The bandgap is 0.5 eV for Ga0.75In0.25Sb, 0 eV for InPt3, 1.8 eV for Al0.08In1.92Se3 and 1.55 eV for Ba2BiInS5.